Task: give the experimental result for BaAlBO3F2 (P-62c, in the basal plane, 303 to 1073 K).
Answer: linear thermal expansion coefficient 6.3 10⁻⁶/K